TlBr
Band gap: 2.68 eV

CsBr
Band gap: 7.3 eV

CsPbBr1.5Cl1.5
Band gap: 2.72 eV

Cs₂LiYBr₆
Band gap: 5.7 eV